Sr2GaO3CuSe is a semiconductor with a band gap of 1.86 eV.

PbHfO3 ($E_g$ = 3.4 eV) is a wide-gap material.

$E_g$(LaFe0.5Mo0.5O3) = 2.03 eV.

LiMn2O4 has a 1.2 eV band gap.

LaTa3O9 is characterized by a band gap of 3.87 eV.

It takes 1.1 eV to lift an electron across the band gap of BiNiO3.